What is the band gap of KFe2As2? It has none, as it is a metal.

KY(WO4)2 is a wide-gap material with a band gap of approximately 4.3 eV.

KCl has a 8.5 eV band gap.

Another example is KHgAs, with a band gap of 0.14 eV.